Ir₂Lu
Band gap: 0 eV

LuRhO₃
Band gap: 2.2 eV

Lu0.5Er0.5VO4
Band gap: 3.68 eV

Lu₂S₃
Band gap: 3.18 eV

Lu0.5Tm0.5VO4
Band gap: 3.66 eV

LuAl₃
Band gap: 0 eV

Lu0.5Sc0.5FeO3
Band gap: 1.75 eV

LuN
Band gap: 1.6 eV

Lu₃NbO₇
Band gap: 3.8 eV

Ir₃Lu
Band gap: 0 eV